Reported measurements

composition & method & unit cell \\
\hline
YGa1.91Al0.09 (P6/mmm, film) & experiment & a = 4.23 Å, c = 4.119 Å \\
C4H10O7N12 (P21, 173 K) & experiment & 9.49 Å³ per atom \\
C6H4BrNO (P21/c, 290 K) & experiment & a = 15.06 Å \\
Sr2OI2 (Ibam) & experiment & b = 12.955 Å \\
Sr2NiTeO6 (C2/m, powder) & experiment & b = 5.581 Å \\
CaAl4Ir2 (P4/ncc, 295 K) & experiment & a = 7.816 Å \\
LiH4C5S2NO7F6 (P212121, 110 K) & experiment & a = 5.795 Å, b = 12.71 Å, c = 16.855 Å, 11.94 Å³ per atom \\
AgSbS2 (C2/c, powder, 295 K) & experiment & b = 4.404 Å \\
CHON2 (Pbca, 296 K) & experiment & a = 5.485 Å, b = 16.575 Å, c = 9.082 Å, 10.32 Å³ per atom \\
MnV (Pm-3m) & experiment & a = 2.9 Å, 12.19 Å³ per atom \\
AsH14C5NO4 (P21, 293 K) & experiment & 9.00 Å³ per atom \\
Ce3Si8Ni2 (Cmmm) & experiment & a = 4.085 Å, b = 25.956 Å, c = 4.179 Å, 17.04 Å³ per atom \\
PtTe (R-3m, ZrCl-type rhombohedral, hexagonal setting, 200 K) & experiment & a = 3.961 Å, c = 19.815 Å \\
C7H9NO2S (P1, 295 K) & experiment & a = 5.156 Å, b = 8.325 Å, c = 9.858 Å \\
LiB3O5 (Pna21, 273 K) & experiment & a = 8.445 Å, b = 7.365 Å, c = 5.156 Å, 8.91 Å³ per atom \\
Fe2.992O4 (Fd-3m, 295 K) & experiment & a = 8.398 Å \\
LiAg3(RuO3)2 (C2/m, powder, 295 K) & experiment & a = 5.226 Å, b = 9.036 Å, c = 6.527 Å \\
TiCr2 (P63/mmc, powder) & experiment & a = 4.942 Å, c = 7.992 Å \\
NaYSe2O6 (Pna21) & experiment & a = 12.765 Å, b = 8.525 Å, c = 5.397 Å, 14.68 Å³ per atom \\
SrMo3P2O14 (P21/m) & experiment & 13.07 Å³ per atom \\
SrCu0.99Co0.01O2 (Cmcm) & experiment & a = 3.574 Å, b = 16.331 Å, c = 3.912 Å \\
Mg3Cr2Si3O12 (Ia-3d) & experiment & a = 11.64 Å, 9.86 Å³ per atom \\
Cu0.3Zn0.7Cr2S4 (Fd-3m) & experiment & a = 9.942 Å \\
La3Zn3Ge2SbO14 (C2) & experiment & 13.53 Å³ per atom \\